Ca₃V₂O₈ (E_g = 3.55 eV) is a wide-gap material.

The band gap of Ca0.95Mn0.05MoO4 is 3.76 eV.